It takes 2.94 eV to lift an electron across the forbidden gap of RbPb2Br4I. RbI is characterized by a forbidden gap of about 6.1 eV.